formula	value (experimental) [%]
PbSe (Fm-3m): Solubility limit of indium in rock-salt PbSe, the largest In content that dissolves (temperature not stated)	3.3
Cu (Fm-3m): Linear size factor of In dissolved in fcc Cu: the relative difference between the effective atomic size of the In solute and that of the Cu host (positive means In is larger)	21.4
Pd (Fm-3m, (110) face): Change of the spacing between the first and second atomic layers of Pd(110), relative to the bulk spacing (negative is contraction; uncertainty ±2.2 percentage points)	-5.8
CdO (Fm-3m, film): Increase in the electrical conductivity of a CdO film on doping with 2% Gd, relative to the undoped film (positive = more conductive, lower resistivity)	320
In2Se3 (R3m, powder, 295 K): Relative drop in volume per formula unit (positive = shrinks) at the pressure-driven transition from R3m α-In2Se3 to C2/m β'-In2Se3, both taken at 1.2 GPa with the α volume extrapolated to that pressure, room temperature	4
CaF2 (Fm-3m, powder): Approximate excess volume of the fluorite solid solution with half of the Ca replaced by Ba (Ca0.5Ba0.5F2), relative to the composition-weighted mean of the CaF2 and BaF2 volumes; positive means expansion beyond that mean	1.5
Pt (Fm-3m): Size misfit of Au in Pt, (1/a)(da/dc) with c the Au atomic fraction, in percent, from pure Pt and Pt with 5 at.% Au; positive means the lattice expands	3.12
ZnCu2SnSe4 (I-4, film): Relative increase of lattice constant c from Cu2ZnSnSe4 to AgCuZnSnSe4, i.e. with half of the Cu (not Zn) replaced by Ag; positive means expansion	0.2
Cu (Fm-3m): Volume size factor of substitutional Be in fcc Cu: the relative change in mean atomic volume per unit atomic fraction of Be, (1/V)dV/dx, in the dilute solid solution. Negative means the lattice contracts, here by about 0.26% in volume for each at.% Be	-26.45
C5H12O4 (I-4): Length of the OH...O hydrogen bond in tetragonal pentaerythritol at 1.15 GPa, as a percentage of its length at ambient pressure (below 100 = compressed)	98
NaMgF3 (Pnma, polycrystal): Approximate relative change in the bulk modulus of NaMgF3 on going from orthorhombic Pnma to cubic Pm-3m, outside the softened region near the transition (847 degC under a load of up to 3 GPa), with moduli corrected to zero pressure (positive means cubic is stiffer)	7
Pd (Fm-3m, (110) face): Change of the spacing between the second and third atomic layers of Pd(110), relative to the bulk spacing (positive is expansion; uncertainty ±1.5 percentage points)	2.9
BeS (F-43m, powder, 295 K): Volume decrease at the pressure-induced transition from zinc blende to the NiAs structure (onset 59 GPa on loading, room temperature, no pressure medium); positive means the NiAs phase is smaller	11
WSeS (R3m, nanostructure, 1 layer, 295 K): Approximate total in-plane tensile strain (both in-plane components summed) at the centre of WS1.14Se0.86 alloy monolayer domes, at which emission has switched from the direct K-K exciton to the indirect K-Gamma exciton; an upper bound on the crossover, as the direct exciton still dominates at about 2% total strain at the dome edge	4